Another example is CuInS0.8Se1.2, with a band gap of about 1.09 eV. The accepted value for the band gap of La₂O₂SO₄ is 5.3 eV. $E_g$(CaS) = 4.4 eV. It takes 4.48 eV to lift an electron across the band gap of Lu₂SO₂.